Ho2O3
Band gap: 5.3 eV

HoNi2B2C
Band gap: 0 eV

CsZnHoTe3
Band gap: 2.12 eV

RbIO3
Band gap: 4.0 eV